Band gap
- LiIO3: 4.37 eV
- Cs2SnI3Br3: 1.43 eV
- Sn2SbS1.5Se0.5I3: 1.55 eV
- Pb0.1Cd0.9I2: 2.96 eV
- AgI (wurtzite): 3.0 eV
- SnI2(O3F)2: 4.08 eV
- LaI3: 3.3 eV
- BiSI: 1.63 eV
- CaI2: 6.0 eV
- Sb0.4Bi0.6SeI: 1.34 eV